Q: What unit cell has been measured for ReAgH4C5N2O6 (P21/c, 223 K)?
A: 12.73 Å³ per atom.

Task: give the experimental result for KCuPH2O5 (P21/c).
Answer: unit cell 11.99 Å³ per atom

Q: What unit cell has been measured for SrTe3O8 (P42/m, 295 K)?
A: a = 6.832 Å, c = 6.761 Å, 13.15 Å³ per atom.

Q: What unit cell has been measured for BaYCoCuO5 (P4/mmm)?
A: a = 3.868 Å, c = 7.567 Å.

Task: give the experimental result for KTlO (C2/m).
Answer: unit cell 23.41 Å³ per atom

Task: give the experimental result for CoFe2O4 (Fd-3m).
Answer: unit cell a = 8.392 Å

Q: What unit cell has been measured for Au3F8 (P21/c)?
A: a = 5.272 Å.

Q: What unit cell has been measured for SbCS3NF6 (P-1, 173 K)?
A: 16.53 Å³ per atom.

Task: give the experimental result for Cs2HgBr4 (Pna21, 295 K).
Answer: unit cell a = 10.27 Å, b = 13.935 Å, c = 7.946 Å, 40.61 Å³ per atom

Task: give the experimental result for La2BrCN3 (Cmmm, 293 K).
Answer: unit cell a = 13.618 Å, b = 9.687 Å, c = 3.97 Å

Q: What unit cell has been measured for Gd3AlN (Pm-3m, powder)?
A: a = 4.822 Å.

Q: What unit cell has been measured for C6H9O3N (P21/c, 293 K)?
A: 9.75 Å³ per atom.

Task: give the experimental result for Sb2Pb2O7 (Ima2).
Answer: unit cell a = 7.484 Å, b = 7.857 Å, c = 10.426 Å, 13.93 Å³ per atom

Task: give the experimental result for RbMnF4 (P21/c, 293 K).
Answer: unit cell b = 7.777 Å

Task: give the experimental result for SrSiO3 (C2/c).
Answer: unit cell a = 12.305 Å, b = 7.129 Å, c = 10.861 Å

Task: give the experimental result for CoSn2 (I4/mcm, 295 K).
Answer: unit cell a = 6.362 Å